| Material | $E_g$ (eV) |
|---|---|
| Cs₂Ga₂S₅ | 2.91 |
| Fe1.4Ga0.6O3 | 2.46 |
| Ga2Se0.6Te2.4 | 1.2 |
| Ga₃Zr₅ | 0 |